NiO
Band gap: 3.85 eV

LaNi2P2
Band gap: 0 eV

Ni0.5Zn0.5Fe2O4
Band gap: 2.02 eV

MgNi3C
Band gap: 0 eV

NdNiO3
Band gap: 0.2 eV

LaNiAsO
Band gap: 0 eV